Table 8. Forbidden gap of some solids
Material	E_g (eV)
Zr2Co	0
Co(SbO3)2	1.82
Ba2CoWO6	2.46
CoNb4Si	0
cobalt monoaluminide (CoAl)	0
tricobalt boride	0